The band gap is 3.6 eV for Sr2CaWO6 and 0 eV for SrPd2P2.